Band gap
- RbGeBr₃: 2.74 eV
- RbSn₂Br₅: 3.08 eV